tantalum trialuminide
Bandgap: 0 eV

LiNb0.3Ta0.7O3
Bandgap: 4.09 eV

Tl₃TaS₄
Bandgap: 2.6 eV

tantalum triselenide
Bandgap: 0 eV

RbNdTa₂O₇
Bandgap: 4.54 eV

Y₂Ta₂O₅N₂
Bandgap: 2.2 eV

Sr₄Ta₂O₉
Bandgap: 4.81 eV

TaPbS₂
Bandgap: 0 eV

LaTaO₂N
Bandgap: 1.9 eV

Ta₂Ge
Bandgap: 0 eV